| Crystal | Forbidden gap (eV) |
|---|---|
| Ba2As2S5 | 2.02 |
| barium calcium tungstate (Ba2CaWO6) | 3.6 |
| Ba8Sn4S15 | 2.31 |
| Ba3Si6O12N2 | 5.25 |